Table 3. Band gap of some solids
Material	$E_g$ (eV)
NiTa₂	0
tantalum nitride	0
TaAl	0
chromium tantalate	2.82
LiNb0.75Ta0.25O3	4.1
Ta₃Pt	0